Bi₂W₂O₉ is characterized by a forbidden gap of approximately 3.0 eV. Another example is silver(I) iodate (AgIO₃), with a forbidden gap of approximately 3.4 eV. It takes 3.0 eV to lift an electron across the forbidden gap of Lu0.5Tb0.5VO4. E_g(Zn0.51Ga0.49N0.49O0.51) = 2.65 eV. E_g(gadolinium titanate) = 3.5 eV. RbH₃(SeO₃)₂ has a forbidden gap of 4.84 eV. The accepted value for the forbidden gap of tristrontium aluminate (Sr₃Al₂O₆) is approximately 6.3 eV. The forbidden gap is 4.1 eV in barium metatantalate (BaTa₂O₆), against 2.8 eV in cadmium titanium oxide (CdTiO₃). How wide is the forbidden gap in LaBiFe₂O₆? It's 2.17 eV.